Table 4. Forbidden gap of some solids
Material	Eg (eV)
PtZr	0
Zr75Rh25	0
Zr3Al	0
Zr5Sb3	0